Reported measurements

According to lab measurements, Zr2PbC (P63/mmc, powder) has a unit cell of a = 3.384 Å.